Consider BeTe, which has a band gap of 2.8 eV. Be0.6Zn0.4O's band gap is 5.01 eV. CsBe2BO3F2 is an insulator whose band gap is about 8.23 eV. TiBe2 is a metal, with no band gap. The band gap of Be5Ir is 0 eV, as it is metallic. ZrBe13 is a metal ($E_g$ = 0 eV). LaBe13 has no band gap: it is a metal. BaSn2S5 is a semiconductor whose band gap is approximately 2.35 eV. Consider Ba2WO5, which has a band gap of about 3.9 eV. Consider BaZr0.9999Bi0.0001O3, which has a band gap of around 4.9 eV.